When CeRhSi3 (I4mm, along a, from the magnetic susceptibility, on a single crystal) is measured, the Curie-Weiss temperature is -112 K. When Gd2Zr2O7 (Fd-3m) is measured, the Curie-Weiss temperature is -7.7 K. Researchers measured Mn2Sb2O7 (Fd-3m, by magnetometry, on a powder) and found that its Curie-Weiss temperature is -49 K. When EuRhGe3 (I4mm, in the basal plane, with the field along [100], from the magnetic susceptibility, on a single crystal) is measured, the Curie-Weiss temperature is -7 K. When EuMg2Bi2 (P-3m1, give or take 0.13, a mean over directions, from the magnetic susceptibility, on a single crystal) is measured, the Curie-Weiss temperature is 1.31 K. When Mn2SiSe4 (Pnma, by magnetic susceptibility, on a polycrystal) is measured, the Curie-Weiss temperature is -336 K. When EuAuAs (P63/mmc, along c, from a Curie–Weiss fit, on a single crystal) is measured, the Curie-Weiss temperature is 3.3 K. Researchers measured Cu2MnSiS4 (Pmn21, from the magnetic susceptibility, on a polycrystal) and found that its Curie-Weiss temperature is -12.5 K. When VBr2 (P-3m1) is measured, the Curie-Weiss temperature is -335 K. When CoCr2O4 (Fd-3m, on a bulk sample) is measured, the Curie-Weiss temperature is -600 K. Researchers measured YbAgGe (P-62m, a mean over directions, from the magnetic susceptibility, on a single crystal) and found that its Curie-Weiss temperature is -30.1 K. Researchers measured PrLuSe3 (Cmcm, fitted between 100 and 300 K, by magnetic susceptibility, on a powder) and found that its Curie-Weiss temperature is -15.6 K. When TbGeRh (Pnma, from a Curie–Weiss fit, on a polycrystal) is measured, the Curie-Weiss temperature is -18.9 K. Researchers measured CeIrSi (P213, by magnetic susceptibility, on a polycrystal) and found that its Curie-Weiss temperature is -21 K. When Tb2CoGa8 (P4/mmm, along c, from the magnetic susceptibility, on a single crystal, for Tb) is measured, the Curie-Weiss temperature is -16 K. Researchers measured Ta2FeO6 (P42/mnm, roughly, from the magnetic susceptibility, on a single crystal) and found that its Curie-Weiss temperature is -8.3 K. Researchers measured HgCr2O4 (Fd-3m, on a polycrystal) and found that its Curie-Weiss temperature is -32 K. Researchers measured GdN (Fm-3m) and found that its Curie-Weiss temperature is 81 K. When EuAgAs (P63/mmc, roughly, in the basal plane, from the magnetic susceptibility, on a single crystal) is measured, the Curie-Weiss temperature is 10.4 K. Researchers measured MnSi (P213, from the magnetic susceptibility, on a single crystal) and found that its Curie-Weiss temperature is 30.5 K. When CdCr2O4 (Fd-3m, from the magnetic susceptibility, on a polycrystal) is measured, the Curie-Weiss temperature is -71 K. When Cu2SO5 (C2/m, along b, from the magnetic susceptibility, on a single crystal) is measured, the Curie-Weiss temperature is -75 K. When Lu2Mn2O7 (Fd-3m, by magnetic susceptibility, on a powder) is measured, the Curie-Weiss temperature is 59.9 K. When NaNiO2 (C2/m, from the magnetic susceptibility, on a powder) is measured, the Curie-Weiss temperature is 36 K.